Some typical values of the gap are 0 eV for NiMn, 0 eV for MnHg, 2.6 eV for Mn0.55Zn0.45GeN2, 1.21 eV for Cu2.05Mn0.98Sn0.99Se4, 0.9 eV for BiMnO₃ and 5.18 eV for NaMnPO₄.